Gap
- FeSi₂: 0.85 eV
- Fe₃Si₅Y₂: 0 eV
- TlFeSe₂: 0.68 eV
- Fe0.17ZrSe2: 0.43 eV
- CeFe₂Ge₂: 0 eV
- Cu₂FeSnS₄: 1.5 eV
- Co₂FeGa: 0 eV
- CrFeAs: 0 eV
- GdFe₂BiO₆: 1.8 eV
- Zn₃Ga₂Te₆: 1.53 eV